Some typical values of the band-gap energy are 0 eV for LaMgNi₄, 0 eV for La₇Ni₃, 0 eV for CeNi₂Si₂, 3.17 eV for strontium nickel tungstate (Sr₂NiWO₆), 0 eV for La₂NiGe₃ and 0 eV for LaNiSi.